Band gap
- PrMo₆S₈: 0 eV
- Mo₂GaC: 0 eV
- TlMo₆S₈: 0 eV
- Rb₃Na(MoO₄)₂: 4.84 eV